Laboratory data

ZnH12C6Br2N4 (P2/c, 100 K) | measured | unit cell 12.48 Å³ per atom